Researchers measured Fe2AlB2 (Cmmm, powder, for Fe, 8 K) and found that its ordered moment is 1.3 μB. Researchers measured YMnO3 (P63cm, hexagonal ferroelectric, for Mn) and found that its ordered moment is 3 μB. When Mn(IO3)2 (P21, powder, for Mn, 1.6 K) is measured, the ordered moment is 4.26 μB. When BaNiF4 (Cmc21, roughly, at 4.2 K, by neutron diffraction, on a powder, for Ni) is measured, the ordered moment is 2 μB. Researchers measured NiS (P63/mmc, powder, for Ni, 4.2 K) and found that its ordered moment is 1.45 μB. When TbNiAl4 (Cmcm, for Tb) is measured, the ordered moment is 8.6 μB. When BaHo2O4 (Pnma, on the one Ho site of two that orders, at 0.2 K, by neutron diffraction, on a powder, for Ho) is measured, the ordered moment is 6.2 μB. When Sr2IrO4 (I41/acd, powder, single-layer Ruddlesden-Popper, tetragonal, for Ir) is measured, the ordered moment is 0.29 μB.